Laboratory data

[lab-measured] Yb2Co12P7 (P-6, of the Co moments, by magnetisation and specific heat, on a polycrystal, for Co): Curie temperature = 136 K